The band gap in ZnGeGaN3 amounts to 3.03 eV. Another example is Cu2BaGeSe4, with a band gap of 1.88 eV. The band gap in GeSe2 amounts to 2.5 eV. GeAs2 is a semiconductor. Its band gap is around 1.06 eV.